Na6Cd7S10 is known to have a bandgap of 2.62 eV. $E_g$(NaBi(WO4)2) = 3.47 eV. Sodium β-alumina (NaAl11O17)'s bandgap is 6.0 eV. Na3C3N3O3 is characterized by a bandgap of 5.06 eV. The accepted value for the bandgap of Na4SnSe4 is approximately 2.17 eV. NaZrCuS3 is a semiconductor. Its bandgap is about 1.4 eV. NaBiMo1.5W0.5O8 ($E_g$ = 3.13 eV) is a wide-gap material. Sodium tetratungstate is a wide-gap material whose bandgap is around 3.1 eV. Na0.75Cu0.25In5S8 is characterized by a bandgap of 1.85 eV. Sodium nitrite (NaNO2) is known to have a bandgap of 3.14 eV.